The energy gap is 0 eV for Rh7B3, 0 eV for EuRu4Sb12, 0 eV for LaRu2, 0 eV for Ru, 0 eV for HfRuP, 0 eV for B2Ru3Th, 0 eV for Ru2Sc, 0 eV for B4Ru4Sc, 0 eV for PrRu4Sb12 and 0 eV for Cr3Ru.